Another example is ZrIrSb, with a gap of 1.9 eV. The gap of Ge8Sb2Te11 is approximately 0.58 eV. The valence and conduction bands of NaSb are separated by 0.82 eV. KHgSb is known to have a gap of approximately 0.2 eV. Cs3Bi0.8Sb1.2Br9 exhibits a gap of around 2.45 eV. Consider Ca2Sb2O7, which has a gap of about 4.02 eV. TaSb2 is a metal (E_g = 0 eV). With a gap of 1.5 eV, Sm2Mn3Sb4S12 is a semiconductor. CdGa4Sb4Te is a semiconductor. Its gap is approximately 0.8 eV. Ca6As1.01Sb0.99N2 is known to have a gap of approximately 1.5 eV.